Some typical values of the band gap are 4.32 eV for K2Pb3C3O9F2, 2.79 eV for K2Au4CdS4, 1.82 eV for KSb5S8 and 0 eV for K.